Table 5. Bandgap of some solids
Material	E_g (eV)
Co(SbO3)2	1.82
LaRu4Sb12	0
Ca3AlSb3	0.65
CrSb2	0.16